Table 8. Band gap of some solids
Material	Eg (eV)
Ti2CuS4	0
Ti2Rh	0
TiAs	0
Sr3Ti2O5F4	3.51
Pb0.67La0.22TiO3	3.26
TiRh	0